Table 6. Bandgap of some solids
Material	E_g (eV)
Na2MnGe2Se6	1.93
Ti4MnBi2	0
Mn2Al3	0
EuMn2P2	0.68
MnCd4Te5	1.72
Mn2Au	0
Sr2MnGe2O7	3.5
NiMnSb	0
manganese selenogallate	2.5
manganese(II) selenide (MnSe)	2.5